## Ni (Fm-3m): Change in the total saturation magnetic moment of fcc Ni per Ta atom substituted for Ni (initial slope of the mean moment per atom against Ta atomic fraction, dilute limit; negative means Ta lowers the moment)
Experimental results
value: -5.7 muB per Ta atom